| Material | Energy gap (eV) |
|---|---|
| ZrSnS3 | 1.16 |
| SnZrSe3 | 1.07 |